The conduction band of PdPAs lies 0.45 eV above its valence band.

YPd3 is metallic, so its bandgap is 0 eV.

Pd3Sn2 is a metallic conductor, and has no bandgap.

Li2PdO3 exhibits a bandgap of 2.29 eV.